TaAgSe2O7 is a wide-gap material whose band gap is 3.55 eV. Take the band gap of Ga2Se0.3Te2.7 to be about 1.15 eV.